CdIn2S4's energy gap is 2.28 eV. NaSn0.5Mn0.5S2 is characterized by an energy gap of 0.7 eV. Ag3SbS3 is characterized by an energy gap of approximately 1.8 eV. For GeS0.46Se0.54, the energy gap is 1.36 eV. Cu2EuGeS4 has a 2.32 eV energy gap. SrS is a wide-gap material. Its energy gap is about 4.1 eV. Ru2Si3 (orthorhombic)'s energy gap is 1.08 eV. CeRu4P12 is a narrow-gap material with an energy gap of 0.08 eV. What is the energy gap of Ru2Sc? It has none, as it is a metal. Mo0.5Ru0.5 has an energy gap of 0 eV. It is a metal.